What is the band gap of Zn2BHO4? It is about 5.33 eV. Lu2O3 has a 5.5 eV band gap. The conduction band of Sr2Ni0.8Zn0.2TeO6 lies 3.76 eV above its valence band. TaO2F has a wider band gap (4.1 eV) than Pr2TeO2 (2.6 eV). Eg(Si3(BiO3)4) = 4.35 eV.